| formula | value [cm-1/GPa], lab-measured |
|---|---|
| LaAgSb2 (P4/nmm): Pressure coefficient of the frequency of the Eg(3) Raman mode (99.88 cm-1 at ambient pressure) at 300 K (positive means it hardens under compression) | 2.079 |
| AlN (P63mc, wurtzite): A1(TO) linear coefficient, earlier experiment | 4.4 |
| NdFeO3 (Pnma, powder, orthorhombic perovskite): anti-phase octahedra tilt mode, 0-20 GPa | 1.84 |
| ZnCr2Se4 (Fd-3m, 295 K): pressure coefficient of the second-highest infrared-active TO phonon | 3.28 |